Indium(III) antimonide (InSb) has a 0.17 eV energy gap. Silver indium oxide has a wider energy gap (1.92 eV) than SrIr4In2Ge4 (0.25 eV). Cu0.55Ag0.4InTe2 is a semiconductor with an energy gap of 0.89 eV.